It takes 3.9 eV to lift an electron across the bandgap of Ba₂WO₅. Another example is cupric tungstate, with a bandgap of 2.3 eV. The accepted value for the bandgap of zirconium tungstate is approximately 4.0 eV. The bandgap in K₃WO₃F₃ amounts to approximately 4.3 eV. What is the bandgap of RhW? It has none, as it is a metal. For La₃WO₆Cl₃, $E_g$ = 3.84 eV. Tungsten monophosphide (WP) is metallic, so its bandgap is 0 eV. Another example is barium calcium tungstate (Ba₂CaWO₆), with a bandgap of around 3.6 eV. What is the bandgap of wolfram? It has none, as it is a metal. The conduction band of lithium ditungstate lies around 4.03 eV above its valence band.